Table 9. Band gap of some solids
Material	Eg (eV)
Te	0.33
Bi2Te1.6S1.4	0.2